Table 7. Band gap of some solids
Material	E_g (eV)
Bi2Se3	0.27
Na8Mn2(Ge2Se6)2	1.95
GeSe2	2.5
CdLa2O2Se2	3.3
CuSe3Br	2.0
In0.4Ga1.6HgSe4	1.99